CePt₂Si₂ has an energy gap of 0 eV. It is a metal.

CeAuAl₃ is a metal, with no energy gap.

The valence and conduction bands of CeV₂BiO₈ are separated by approximately 1.69 eV.

CeTi₂O₆ is known to have an energy gap of around 2.7 eV.

What is the energy gap of CePt₃B? It has none, as it is a metal.

CeRhSi₂ has an energy gap of 0 eV. It is a metal.